Sr0.98Ba0.02SnO3 has a wider bandgap (3.97 eV) than SrTaO2N (2.1 eV).

For SrNi2P2, the bandgap is zero.

Sr(ZnSb)2 is known to have a bandgap of 0.27 eV.